| Crystal | E_g (eV) |
|---|---|
| SnC2(SN)2 | 3.37 |
| Ti3N4 | 0.93 |